{"formula": "CrOCl (Pmmn)", "source": "experimental", "unit cell": "c = 7.716 Å"}
{"formula": "ScNi (Pm-3m, polycrystal)", "source": "experimental", "unit cell": "a = 3.171 Å"}
{"formula": "C9H7OS (P-1, 293 K)", "source": "experimental", "unit cell": "10.94 Å³ per atom"}
{"formula": "Nb2Ge0.2As0.8C (P63/mmc, 293 K)", "source": "experimental", "unit cell": "a = 3.314 Å, c = 11.943 Å"}
{"formula": "LaRh3 (R-3m)", "source": "experimental", "unit cell": "a = 5.326 Å, c = 26.46 Å, 18.06 Å³ per atom"}
{"formula": "SmSeF (P4/nmm, powder)", "source": "experimental", "unit cell": "c = 7.1 Å"}
{"formula": "Li2GeAu (F-43m)", "source": "experimental", "unit cell": "a = 6.17 Å, 14.68 Å³ per atom"}
{"formula": "NiAsS (P213)", "source": "experimental", "unit cell": "a = 5.689 Å, 15.34 Å³ per atom"}
{"formula": "UGa (Cmcm)", "source": "experimental", "unit cell": "a = 9.4 Å, b = 7.6 Å, c = 9.42 Å, 21.03 Å³ per atom"}
{"formula": "CaMnO3 (Pnma, powder)", "source": "experimental", "unit cell": "a = 5.275 Å, b = 7.457 Å, c = 5.267 Å"}
{"formula": "Hf9Ni11 (I4/m)", "source": "experimental", "unit cell": "a = 9.79 Å, c = 6.53 Å"}
{"formula": "C2H3 (P-1, 154 K)", "source": "experimental", "unit cell": "8.17 Å³ per atom"}